The energy gap is 0.22 eV for Hf₃Co(CuS₄)₂ and 0.22 eV for Hf₃Fe(CuS₄)₂.